Experiments find that CaFe(SiO3)2 (C2/c, 293 K) has an elastic constant C35 of 26 GPa.